Values from experiment

formula, source, value [1e-4 1/K]
"NaCl (Fm-3m, 300 K): Volume thermal expansion coefficient of NaCl at 300 K under a hydrostatic pressure of 2 kbar (down from 1.1752e-4 1/K at zero pressure)", measured, 1.1218